KAg2PS4's band gap is approximately 2.92 eV.

The band gap of Ba3Sc2Cu2S2O5 (3.27 eV) is narrower than that of Li2BaGeS4 (3.66 eV).

For Dy4GaSbS9, the band gap is around 2.58 eV.

The band gap in diholmium trisulfide (Ho2S3) amounts to 2.58 eV.

Ag3CuS2 is known to have a band gap of 1.05 eV.